In the laboratory, CaBiOF (P4/nmm) shows a unit cell of a = 3.79 Å, c = 13.59 Å, 24.40 Å³ per atom.
In the laboratory, Al2Si2Pb2O9 (Pbcn) shows a unit cell of a = 6.898 Å, b = 10.691 Å, c = 9.741 Å, 11.97 Å³ per atom.
According to lab measurements, CuGa0.983Sn0.017S2 (I-42d, film) has a unit cell of a = 5.32 Å.
In the laboratory, Sr2Mg3Cu9As7 (P-6, 296 K) shows a unit cell of a = 10.055 Å, c = 4.054 Å.
In the laboratory, CuH18C6S2N4O12 (P21/c, 298 K) shows a unit cell of 10.13 Å³ per atom.
According to lab measurements, SmFe11V (I4/mmm) has a unit cell of a = 8.521 Å, c = 4.769 Å.
According to lab measurements, Zn0.5Fe1.5CrO4 (Fd-3m, spinel) has a unit cell of a = 8.39 Å.
According to lab measurements, AgBiS2 (P-3m1, powder) has a unit cell of a = 4.066 Å, c = 18.958 Å.